For Rb2Cr3As3, the band gap is zero. With a band gap of about 2.2 eV, RbSmGeSe4 is a semiconductor. Rb2SnBr5.5I0.5 has a 2.29 eV band gap. The valence and conduction bands of RbGeBr3 are separated by around 2.74 eV.